What is the band gap of molybdenum borosilicide? It has none, as it is a metal. Ruthenium monosilicide (RuSi) ($E_g$ = 0.26 eV) is a narrow-gap material.